Laboratory data

Researchers measured Nd2Te2W2O13 (P-1, 293 K) and found that its unit cell is 13.75 Å³ per atom.
When C22H23NO2S (P-1, 296 K) is measured, the unit cell is 9.73 Å³ per atom.
When CsF (Fm-3m, 293 K) is measured, the unit cell is a = 6.02 Å.
When Cs2ZnBi2S5 (Pnma, 153 K) is measured, the unit cell is a = 15.763 Å, b = 4.096 Å, c = 18.197 Å.
Researchers measured Eu2ScNbO7 (Fd-3m) and found that its unit cell is a = 10.45 Å.
Researchers measured CrInCo2 (Fm-3m, powder) and found that its unit cell is a = 6.06 Å.
Researchers measured Ni1.9Pt0.1MnGa (Immm, Bain-distorted 3M-like premartensite PM(T2), 225 K) and found that its unit cell is a = 4.136 Å, b = 5.828 Å, c = 4.137 Å.
Researchers measured CsAuI3 (I4/mmm, 297 K) and found that its unit cell is a = 8.284 Å, c = 12.092 Å, 41.49 Å³ per atom.
Researchers measured BaNdFeCuO5.08 (P4/mmm) and found that its unit cell is a = 3.918 Å, c = 7.739 Å.
Researchers measured FeH2Pb3OF9 (P-1, 293 K) and found that its unit cell is 13.47 Å³ per atom.
Researchers measured Nb4Ag2O11 (Cc) and found that its unit cell is 12.12 Å³ per atom.
When Ge3Os2 (P-4c2) is measured, the unit cell is a = 5.713 Å, c = 9.205 Å, 15.02 Å³ per atom.
Researchers measured Tb0.1Y0.9Cu2 (Imma, 300 K) and found that its unit cell is a = 4.302 Å, b = 6.865 Å, c = 7.295 Å.
When Gd2FeAl4Ge2 (I4/mmm, polycrystal) is measured, the unit cell is c = 19.681 Å.
Researchers measured HgBr (I4/mmm) and found that its unit cell is a = 4.66 Å, c = 11.12 Å, 30.18 Å³ per atom.
Researchers measured C6H14O5 (C2) and found that its unit cell is a = 10.675 Å, b = 7.35 Å, c = 5.197 Å.
When Ge0.91Ti0.02Bi0.08Te (R3m, doped, rhombohedral, hexagonal setting, 300 K) is measured, the unit cell is a = 4.17 Å, c = 10.582 Å.
Researchers measured Co0.5Rh1.5MnSb (Fm-3m, 295 K) and found that its unit cell is a = 6.152 Å.
When Nb6.5Fe6.5 (R-3m) is measured, the unit cell is a = 4.928 Å, c = 26.83 Å.
When GdH12N3O15 (P-1, 173 K) is measured, the unit cell is 9.97 Å³ per atom.
Researchers measured Li2VO2F (Fm-3m) and found that its unit cell is a = 4.109 Å.
Researchers measured C4H5 (P21/c, 160 K) and found that its unit cell is 9.18 Å³ per atom.
When Sr2ZnGe2O7 (P-421m, powder, 295 K) is measured, the unit cell is a = 8.153 Å, c = 5.327 Å.
When CoN (F-43m, powder) is measured, the unit cell is a = 4.28 Å.
Researchers measured KAl9O14 (P21/c, 298 K) and found that its unit cell is 10.78 Å³ per atom.
Researchers measured USi2Ru2 (I4/mmm) and found that its unit cell is a = 4.129 Å, c = 9.575 Å, 16.32 Å³ per atom.
Researchers measured NbTeSe (P-3m1, 293 K) and found that its unit cell is a = 3.571 Å, c = 6.524 Å.
When CoRu3Si4 (P213) is measured, the unit cell is a = 4.653 Å.
Researchers measured MgSO4 (Pnma, 293 K) and found that its unit cell is a = 8.579 Å, b = 6.695 Å, c = 4.744 Å, 11.35 Å³ per atom.
Researchers measured Sr3SnO (Pm-3m, cubic antiperovskite) and found that its unit cell is a = 5.138 Å.
When BaC2 (I4/mmm) is measured, the unit cell is a = 4.39 Å, c = 7.05 Å.
When YbAl3C3 (P63/mmc, powder, hexagonal high-temperature phase, 100 K) is measured, the unit cell is a = 3.398 Å, c = 17.124 Å.